EuAgSeF
Band gap: 2.11 eV

AgTh2
Band gap: 0 eV

UAl2Si2
Band gap: 0 eV

Co2CrAl
Band gap: 0 eV

ZnAl2S4
Band gap: 3.42 eV

Al0.2Ga0.8Sb
Band gap: 0.94 eV

AgAl0.2Ga0.8O2
Band gap: 2.31 eV

V5Al8
Band gap: 0 eV

VAl(TeO4)2
Band gap: 2.9 eV

Al0.25Ga0.25In0.5P
Band gap: 2.25 eV